Table 6. Bandgap of some solids
Material	E_g (eV)
BaLa2ZnO5	4.7
LaFe2As2	0
La3Sn5	0
LaBrC	0
Ba2LaBiO6	1.6
LaRh2As2	0